For B4.3C, the band gap is around 2.09 eV. YSeBO2 is a wide-gap material whose band gap is about 3.45 eV.